Dy4Ti(SeO)4 has a wider band gap (0.31 eV) than DyNiSb (0.13 eV).